Take the bandgap of CuIn3Se5 to be around 1.21 eV.

With a bandgap of about 1.68 eV, TlSbP2Se6 is a semiconductor.